NiPtSi has no forbidden gap: it is a metal.

Al₂(FeSi)₃ is characterized by a forbidden gap of about 0.18 eV.

La₃Pd₅Si has no forbidden gap: it is a metal.

Niobium disilicide is a metal ($E_g$ = 0 eV).

Ag₂BaSiS₄ is a semiconductor whose forbidden gap is 2.2 eV.

The forbidden gap of zirconium disilicide (ZrSi₂) is 0 eV, as it is metallic.